CuTe2I is known to have a bandgap of 1.2 eV.

MnCdTe2 is a semiconductor. Its bandgap is 2.1 eV.

SnSe0.7Te0.3 is a semiconductor with a bandgap of 0.64 eV.

Bi2TeO5 possesses a bandgap of approximately 3.21 eV.

The bandgap of lead monotelluride (PbTe) is about 0.31 eV.

Chromium monotelluride (CrTe) has no bandgap: it is a metal.